Some typical values of the band-gap energy are 0 eV for YPt2B2C and 2.0 eV for LaS3Y.